Laboratory data

Task: give the experimental result for BaFe2As2 (I4/mmm, against α-iron, at 300 K, by Mössbauer spectroscopy, on a powder, for Fe).
Answer: isomer shift 0.43 mm/s